E_g(Ba3SiSe5) = 2.58 eV. CuIn2Se3.5 has a 1.22 eV band gap. ZnCdSe2's band gap is approximately 2.1 eV. Consider Bi2TeSe2, which has a band gap of about 0.25 eV. With a band gap of 2.5 eV, manganese selenide is a semiconductor. Na0.2K0.8AsSe2 is characterized by a band gap of approximately 2.07 eV. Gd2SeO2 is characterized by a band gap of 3.6 eV. With a band gap of 2.25 eV, EuCdGeSe4 is a semiconductor. Pb2NbO2(SeO3)2Cl has a band gap of 3.67 eV. Tl2Ge2Se5 (E_g = 2.0 eV) is a semiconductor.